Table 4. Energy gap of some solids
Material	Eg (eV)
Zr2Ru3Si4	0
Ce6Si4S17	2.56
AgYSiS4	3.18
FeSi	0.06
Ag2BaSiSe4	1.83
Mo5SiB2	0